The band gap is 0.41 eV for In0.99Ga0.01As and 0.4 eV for Ga0.6In0.4Sb.